Laboratory data

## RbNdP4O12 (C2/c)
Experimental results
unit cell: 13.67 Å³ per atom

## CaPH5O6 (Cc, 70 K)
Experimental results
unit cell: 9.35 Å³ per atom

## Sn0.988Sb0.012S (Pnma, film)
Experimental results
unit cell: a = 11.17 Å, b = 3.99 Å, c = 4.27 Å

## Sn2OF5 (C2/m, 293 K)
Experimental results
unit cell: 14.19 Å³ per atom

## Lu4CdIr (F-43m, powder)
Experimental results
unit cell: a = 13.302 Å

## Al0.740Fe0.950Si0.310 (Pm-3m)
Experimental results
unit cell: a = 2.851 Å

## LaY2Ni9 (R-3m)
Experimental results
unit cell: a = 5.034 Å, c = 24.507 Å

## NdAlH6 (R-3m, powder)
Experimental results
unit cell: a = 6.385 Å, c = 6.174 Å